According to lab measurements, SrSi2Au2 (I4/mmm) has a unit cell of a = 4.37 Å, c = 10.14 Å, 19.36 Å³ per atom.